The band gap is 0.81 eV for GaAs0.5Sb0.5, 0 eV for Ga3Zr, 3.72 eV for Li0.9Zn0.1Ge1.9Ga0.1N3, 1.5 eV for NiGa2S4, 2.21 eV for CuAl0.5Ga0.5Se2 and 0.35 eV for BaGa2Sb2.